KPbBiSe₃ is known to have a bandgap of 0.58 eV.

The accepted value for the bandgap of KSb is 0.9 eV.

KPb₂C₂O₆F is known to have a bandgap of 3.9 eV.

The valence and conduction bands of Na0.3K0.7Ag2PS4 are separated by approximately 2.89 eV.